Ta3Pb
Forbidden gap: 0 eV

lead chromate (PbCrO4)
Forbidden gap: 2.3 eV

Pb2V2Se2O11
Forbidden gap: 2.39 eV

CsPbBr0.9Cl2.1
Forbidden gap: 2.72 eV

Pb10Ag3Sb11S28
Forbidden gap: 1.39 eV

La3Rh4Pb13
Forbidden gap: 0 eV